Laboratory data

[measured] LaTi0.25Ni0.75O3 (Pnma): unit cell = b = 7.81 Å
[measured] MoTe0.32Se1.68 (P63/mmc, 100 K): unit cell = a = 3.311 Å, c = 13.14 Å
[measured] U2SiH4O10 (Fddd): unit cell = a = 8.334 Å, b = 11.212 Å, c = 18.668 Å, 12.83 Å³ per atom
[measured] Cs2TlVF6 (Fm-3m): unit cell = a = 9.234 Å, 19.68 Å³ per atom
[measured] NbMo (Im-3m): unit cell = a = 3.21 Å
[measured] CaMg2Sb2 (P-3m1, CaAl2Si2 type, trigonal): unit cell = a = 4.66 Å, c = 7.58 Å
[measured] C10H26IKN2O6 (P-1, 293 K): unit cell = 9.58 Å³ per atom
[measured] Gd3CuAl3Ge2 (P-62m): unit cell = a = 7.043 Å, c = 4.209 Å
[measured] C9H7N4 (P-1, 294 K): unit cell = 10.39 Å³ per atom
[measured] Bi2Ge0.8Si0.2O5 (Cmc21): unit cell = a = 15.605 Å, b = 5.492 Å, c = 5.382 Å
[measured] Lu2SiO5 (C2/c, 293 K): unit cell = 12.86 Å³ per atom
[measured] Bi2Te2SeO10 (C2/c, 173 K): unit cell = 14.83 Å³ per atom
[measured] C32H19N3S (P-1, 293 K): unit cell = 11.40 Å³ per atom
[measured] BaPd2 (Fd-3m, powder): unit cell = a = 7.953 Å
[measured] C (Fd-3m, 323 K): unit cell = a = 3.567 Å, 5.67 Å³ per atom
[measured] Sr2LuSbO6 (P21/c, powder): unit cell = b = 5.789 Å
[measured] GdRuAsO (P4/nmm, powder, ZrCuSiAs type, tetragonal, 300 K): unit cell = a = 4.036 Å, c = 8.124 Å
[measured] GeH8C4O8 (P21/c): unit cell = 9.22 Å³ per atom
[measured] CuGaTe2 (I-42d): unit cell = a = 5.994 Å, c = 11.91 Å
[measured] Hg3S2Cl2 (I213, powder): unit cell = a = 8.94 Å
[measured] Ca3Mn1.1Ru0.9O7 (Cmc21, orthorhombic n=2 Ruddlesden-Popper, Bb21m, 10 K): unit cell = c = 19.455 Å
[measured] GdGaTeO6 (P-31c, powder, rosiaite-type superstructure): unit cell = a = 5.111 Å, c = 9.919 Å
[measured] KHg (P-1): unit cell = a = 6.59 Å, b = 6.76 Å, c = 7.06 Å
[measured] FeAgS2 (I-42d): unit cell = a = 5.437 Å, c = 10.848 Å, 20.04 Å³ per atom